Consider Cs₂PdBr₆, which has a band gap of about 1.6 eV. CsLaGeS₄ has a 3.6 eV band gap. Cs2SnI3.18Br2.82 is known to have a band gap of approximately 1.52 eV. The accepted value for the band gap of Cs₂CdSn₃Se₈ is approximately 2.16 eV. The conduction band of CsIO₃ lies 4.2 eV above its valence band. The band gap of CsCu₅S₃ (1.41 eV) is narrower than that of CsCdCeSe₃ (2.4 eV). Cs₂AgTlCl₆ exhibits a band gap of approximately 1.96 eV. CsHgGdSe₃ has a band gap of about 2.54 eV. With a band gap of 2.12 eV, CsZnPrTe₃ is a semiconductor.